compound, source, resistivity [μΩ cm]
"GdPt3Si (P4mm, polycrystal, 295 K)", lab-measured, 66.8
"TlNi2S2 (I4/mmm, ThCr2Si2-type tetragonal, along c, 300 K)", lab-measured, 92
"NbGe2 (P6422, along c, 300 K)", lab-measured, 29
"CaC6 (R-3m, in the basal plane, 300 K)", lab-measured, 46
"ThAsSe (P4/nmm, along c, 300 K)", lab-measured, 1791
"Ba(FeAs)2 (I4/mmm, along c, 295 K)", lab-measured, 910
"AgTe4Au (P2/c, 295 K)", lab-measured, 300
"SrTi0.17V0.83O3 (Pm-3m, 16 nm, 300 K)", lab-measured, 233
"ScB2 (P6/mmm, 295 K)", lab-measured, 15
"VB2 (P6/mmm, 295 K)", lab-measured, 13
"Cu3P (P63cm, 295 K)", lab-measured, 50
"LuNi2B2C (I4/mmm, in the basal plane, 295 K)", lab-measured, 46.8
"DyNi2B2C (I4/mmm, in the basal plane, 295 K)", lab-measured, 41.6
"V2AlC (P63/mmc, 300 K)", lab-measured, 25
"Be (P63/mmc, along c, 293 K)", lab-measured, 4.19
"Th (Fm-3m, polycrystal, 273 K)", lab-measured, 14.7
"LaSb2 (Cmce, in the basal plane, 295 K)", lab-measured, 140
"SrRuO3 (Pnma, film, 70 nm, orthorhombic perovskite, 280 K)", lab-measured, 194
"MnCo2Si (Fm-3m, film, 300 K)", lab-measured, 31.5
"Ga (Cmce, polycrystal, 273 K)", lab-measured, 13.6
"CaAuIn2 (Cmcm, 295 K)", lab-measured, 25
"SrNbO3 (Pm-3m, film, 295 K)", lab-measured, 38
"Ti3SiC2 (P63/mmc, 295 K)", lab-measured, 22
"Pu (P21/m, 273 K)", lab-measured, 146